The bandgap of Co₄La₃Sn₁₃ is 0 eV, as it is metallic. It takes around 3.51 eV to lift an electron across the bandgap of Cs2SnCl2.57Br3.43. Consider CCdTS (Cu₂CdSnS₄), which has a bandgap of 1.38 eV. What is the bandgap of SnTe(PbSe)₄? It is 0.14 eV. BaMnSnS₄'s bandgap is 1.9 eV. Cs2SnI5.28Cl0.72 has a bandgap of 1.38 eV. Pb0.8Sn0.2S is a semiconductor. Its bandgap is 1.22 eV. It takes 0.9 eV to lift an electron across the bandgap of Cu₂HgSnS₄. It takes around 2.8 eV to lift an electron across the bandgap of cesium tin trichloride. The conduction band of BaGa₂SnSe₆ lies around 1.95 eV above its valence band.